The band gap is 4.75 eV for ZnI2 and 4.31 eV for Sr2ZnGe2O7.